Table 4. Bandgap of some solids
Material	$E_g$ (eV)
BZO (BaZrO3)	5.3
Bi0.5Na0.5TiO3	3.3
cobalt(II) chromite	2.5
bismuth oxide iodide (BiOI)	1.79